Experimental results

compound, source, value [muB per Mn atom]
"AlNi3 (Pm-3m, polycrystal): Ordered moment per Mn atom in Ni3Al with 30% of the Al replaced by Mn, from the 0 K spontaneous magnetisation after taking off an assumed 0.14 muB per Ni", measured, 3.3
"SiC (P63mc, 6-layer polytype): Magnetic moment per Mn atom in 6H-SiC implanted with 1e16 Mn ions per cm2 (80 keV, 365 degC); only part of the Mn is on Si sites, and implantation vacancies are thought to contribute", measured, 1.7
"SiC (P63mc, 6-layer polytype): Magnetic moment per Mn atom in 6H-SiC implanted with 5e15 Mn ions per cm2 (80 keV, 365 degC); only part of the Mn is on Si sites, and implantation vacancies are thought to contribute", measured, 0.7